Ce₇Rh₃
Band-gap energy: 0 eV

Ce₂RhIn₈
Band-gap energy: 0 eV

CeBRh₃
Band-gap energy: 0 eV

Ce₃Al
Band-gap energy: 0 eV